How wide is the forbidden gap in ZnSiAs₂? It's 1.7 eV. What is the forbidden gap of Li0.8Zn0.2Ge1.8Ga0.2N3? It is about 3.54 eV. ZnTe has a 2.26 eV forbidden gap. Cs₂ZnGe₃S₈ is characterized by a forbidden gap of 3.32 eV. EuZn₂Sb₂ has a 0.45 eV forbidden gap. ZnTm₂S₄ is known to have a forbidden gap of around 3.6 eV. Take the forbidden gap of ZnPS₃ to be 3.4 eV. BiZn₂VO₆ possesses a forbidden gap of approximately 2.4 eV. The conduction band of RbZn₄As₃ lies about 0.58 eV above its valence band. Ag₅Zn₈ is a metal ($E_g$ = 0 eV).